| Crystal | Band gap (eV) |
|---|---|
| K₃Ta₂S₁₁ | 2.21 |
| KEuGeS₄ | 1.71 |